Ge0.969Ga0.026Mo0.005O2 has a wider bandgap (4.6 eV) than TlGaSnSe₄ (1.95 eV).